Table 4. Band gap of some solids
Material	E_g (eV)
ErIr4B4	0
LaIrGe3	0